Bi4B2O9 is a wide-gap material whose forbidden gap is about 3.02 eV. What is the forbidden gap of tungsten diboride? It has none, as it is a metal. B4.3C's forbidden gap is 2.09 eV. Silicon triboride (SiB3) is a semiconductor. Its forbidden gap is around 2.0 eV. Holmium hexaboride is a metal, with no forbidden gap. LiAlB14 is a semiconductor. Its forbidden gap is about 1.82 eV.